CsCdDySe₃ is a semiconductor with a bandgap of 2.57 eV.

The valence and conduction bands of CdIn₂S₄ are separated by 2.28 eV.

The conduction band of CdGeP₂ lies 1.8 eV above its valence band.

Cd is a metal, with no bandgap.

CdSnO₃ is characterized by a bandgap of about 3.0 eV.

The bandgap of Zn0.83Cd0.17Se is 2.49 eV.

What is the bandgap of Cd₃Se₃O₁₀? It is 4.39 eV.

Zn0.05Cd0.95S possesses a bandgap of about 2.48 eV.

$E_g$(K₂Au₄CdS₄) = 2.79 eV.

Cd0.97Be0.03Te is a semiconductor with a bandgap of 1.61 eV.